Table 5. Band gap of some solids
Material	Eg (eV)
Bi(SbTe2)3	0.17
AgBi3S5	0.6
BiSeBr	1.5
Mg3Sb1.1Bi0.9	0.24